Forbidden gap
- Cs2TeBr4I2: 1.73 eV
- CsBr: 7.3 eV
- Cs2CdGe3S8: 3.38 eV
- Cs2WO1.3Cl4.7: 1.35 eV